Some typical values of the forbidden gap are 8.0 eV for dilithium oxide (Li₂O), 10.6 eV for beryllium monoxide (BeO), 1.7 eV for dicalcium cuprate and 2.43 eV for Sr₂GaO₃CuS.